Laboratory data

composition & method & unit cell \\
\hline
C2H9B5N (C2/c, 95 K) & experiment & 8.90 Å³ per atom \\
DyVO4 (I41/amd) & experiment & a = 7.135 Å, c = 6.288 Å, 13.34 Å³ per atom \\
CdCN2 (R-3m) & experiment & a = 3.532 Å, c = 14.555 Å, 13.10 Å³ per atom \\
EuMgNiH4 (P213) & experiment & a = 6.849 Å, 11.47 Å³ per atom \\
NaNiBP2O11 (P6122, 198 K) & experiment & a = 9.358 Å, c = 15.832 Å, 12.51 Å³ per atom \\
MoO3 (Pnma) & experiment & a = 13.94 Å, b = 3.66 Å, c = 3.92 Å, 12.50 Å³ per atom \\
Re3W (P63/mmc, 295 K) & experiment & a = 2.77 Å, c = 4.521 Å \\
SiO2 (Pnnm, 300 K) & experiment & a = 7.418 Å, b = 14.068 Å, c = 18.715 Å, 18.08 Å³ per atom \\
Pb2Au (I4/mcm) & experiment & a = 7.324 Å, c = 5.655 Å, 25.28 Å³ per atom \\
Ti2InN (P63/mmc, powder) & experiment & a = 3.077 Å, c = 14.021 Å \\
C4H9O3N (P21/c, 298 K) & experiment & 8.33 Å³ per atom \\
NdPaO4 (Fm-3m) & experiment & a = 5.458 Å \\
HoTiGe (P4/nmm) & experiment & a = 4.015 Å, c = 7.557 Å, 20.30 Å³ per atom \\
NaVOAsO4 (P21/c, powder, monoclinic, P21/c setting, 300 K) & experiment & a = 6.647 Å, b = 8.709 Å, c = 7.216 Å \\
C8H6N2O5SW (P-1, 293 K) & experiment & 13.01 Å³ per atom \\
In1.96W0.04O3 (Ia-3, film) & experiment & a = 10.16 Å \\
C2H5O2N (P21/c, 298 K) & experiment & 7.75 Å³ per atom \\
CaC4O7N2H14 (P-1, 293 K) & experiment & 9.30 Å³ per atom \\
Cs2ZnBi2Se5 (Pnma, 153 K) & experiment & a = 16.374 Å, b = 4.238 Å, c = 18.78 Å, 32.58 Å³ per atom \\
NiSb2O6 (P-31m, powder) & experiment & a = 5.076 Å, c = 4.533 Å \\
SrAu2Si2 (I4/mmm) & experiment & a = 4.37 Å, c = 10.14 Å \\
AlNi0.91Cu0.09 (Pm-3m) & experiment & a = 2.888 Å \\
ZrVAl (P63/mmc) & experiment & a = 5.309 Å \\
Be5Pt (F-43m) & experiment & a = 5.971 Å \\
MgNi2 (P63/mmc) & experiment & a = 4.824 Å, c = 15.826 Å, 13.29 Å³ per atom \\
Ba4Al3Cu2F21 (P212121, 293 K) & experiment & a = 5.299 Å, b = 7.318 Å, c = 41.529 Å, 13.42 Å³ per atom \\
KAg3Te2 (C2/m) & experiment & a = 17.43 Å, b = 4.587 Å, c = 9.044 Å \\
RbTiPO5 (Pna21) & experiment & a = 12.995 Å, b = 6.518 Å, c = 10.582 Å, 14.00 Å³ per atom \\
Sr(FeSb3)4 (Im-3, powder, 3 K) & experiment & a = 9.16 Å \\
Ca3SiCl2O4 (P21/c, 298 K) & experiment & 16.57 Å³ per atom \\
Zn0.9725Cd0.0275S (F-43m, 298 K) & experiment & a = 5.42 Å \\
VCu3S4 (P-43m) & experiment & a = 5.391 Å \\